Reported measurements

- WSe2 (P63/mmc, film, (001) face, layered hexagonal, 00.1-textured): ionisation energy (measured) 5.34 eV
- Cu1.8Li0.2SnS3 (Cc): ionisation energy (measured) 5.33 eV